HBr (Fmmm) by measurement -> unit cell a = 5.555 Å, b = 5.64 Å, c = 6.063 Å, 23.74 Å³ per atom
GdNi5 (P6/mmm) by measurement -> unit cell a = 4.906 Å
CuSe3Br (Pmna) by measurement -> unit cell a = 14.363 Å, b = 4.488 Å, c = 7.696 Å, 24.80 Å³ per atom
LaIn2Pd (Cmcm) by measurement -> unit cell a = 4.638 Å, b = 10.743 Å, c = 7.464 Å, 23.24 Å³ per atom
Ce2In5Au3 (Pmn21) by measurement -> unit cell a = 4.653 Å, b = 53.483 Å, c = 7.405 Å, 23.03 Å³ per atom
La(FeP)2 (I4/mmm, 295 K) by measurement -> unit cell a = 3.838 Å, c = 11.006 Å
V4CoH4C4N2O10 (Cmcm, 293 K) by measurement -> unit cell a = 14.311 Å, b = 6.997 Å, c = 11.499 Å, 11.51 Å³ per atom
C16H8N2 (P-1, 103 K) by measurement -> unit cell a = 3.798 Å, b = 8.391 Å, c = 9.099 Å
CoTe2 (Pnnm, 293 K) by measurement -> unit cell a = 5.318 Å, b = 6.319 Å, c = 3.886 Å
Nb0.2891Ta0.2942Ti0.3374V0.0793O0.004N0.0015 (Im-3m) by measurement -> unit cell a = 3.278 Å
Cs2As4Pd3O14 (P4/n, 295 K) by measurement -> unit cell a = 16.251 Å, c = 5.968 Å, 17.13 Å³ per atom
MgTi0.99Sn0.01O3 (R-3) by measurement -> unit cell a = 5.06 Å, c = 13.9 Å